| Crystal | Band gap (eV) |
|---|---|
| Na₂GeSe₃ | 2.6 |
| CoGeTe | 0.6 |
| CaGe₃ | 0 |
| Si0.096Ge0.882Sn0.022 | 0.74 |